The forbidden gap is 2.0 eV for CsEuAsS₃, 0.23 eV for Cd3As1.32P0.68, 0 eV for AsRh, 0 eV for ScAs, 0.58 eV for In0.7Ga0.3As, 0 eV for EuAuAs, 0.7 eV for In₃As₂P, 0.9 eV for ZnAs, 1.3 eV for OsAsS and 2.5 eV for As₂S₃.